Values from experiment

compound & method & unit cell \\
\hline
C24H16 (P21) & experiment & a = 6.157 Å, b = 7.252 Å, c = 16.757 Å \\
K2PtCl6 (Fm-3m, 20 K) & experiment & a = 9.655 Å, 25.00 Å³ per atom \\